Bandgap
- SnO₂: 3.6 eV
- PrVO₄: 3.06 eV